The band gap is 1.88 eV for BaZnSnSe4, 2.1 eV for C4H19Cs19Hg7N4Se19, 2.67 eV for CdGa2S2Se2 and 1.37 eV for Ba2As1.25Bi0.75Se5.